Band gap
- yttrium titanium oxysulfide: 1.9 eV
- Ti0.625Mo0.375: 0 eV
- Ti0.995V0.005O2: 3.21 eV
- CaLa₂Ti₃O₁₀: 3.4 eV